{"formula": "LaNiSb3 (Pbcm, beta, orthorhombic CePdSb3-type, 298 K)", "source": "measured", "unit cell": "a = 13.097 Å, b = 6.14 Å, c = 12.127 Å"}
{"formula": "CsNO3 (P31)", "source": "measured", "unit cell": "a = 10.902 Å, c = 7.74 Å, 17.70 Å³ per atom"}
{"formula": "ZnSiO3 (C2/c)", "source": "measured", "unit cell": "11.05 Å³ per atom"}
{"formula": "CaTeO3 (P1, 295 K)", "source": "measured", "unit cell": "16.89 Å³ per atom"}
{"formula": "Zr0.29Hf0.71NiSn (F-43m)", "source": "measured", "unit cell": "a = 6.094 Å"}
{"formula": "C5H6S2 (P-1, 293 K)", "source": "measured", "unit cell": "11.24 Å³ per atom"}
{"formula": "NbBr4 (C2/m, powder, 298 K)", "source": "measured", "unit cell": "c = 8.612 Å"}
{"formula": "NiH12C4O8 (P21/c, 293 K)", "source": "measured", "unit cell": "8.26 Å³ per atom"}
{"formula": "GaPt2 (Pmma)", "source": "measured", "unit cell": "a = 16.42 Å, b = 3.919 Å, c = 5.473 Å, 14.67 Å³ per atom"}
{"formula": "C9H10N4O (P-1, 293 K)", "source": "measured", "unit cell": "10.15 Å³ per atom"}
{"formula": "KHgSbS3 (C2/c)", "source": "measured", "unit cell": "26.51 Å³ per atom"}
{"formula": "BiSBr0.402Cl0.598 (Pnma)", "source": "measured", "unit cell": "a = 7.965 Å, b = 4.023 Å, c = 9.869 Å"}